Band gap
- disilver tungstate: 3.21 eV
- CsHf0.5W1.5O6: 3.5 eV